ErV₂BiO₈ is a semiconductor with a bandgap of about 2.63 eV. For U₃Bi₄Ni₃, E_g = 0.1 eV.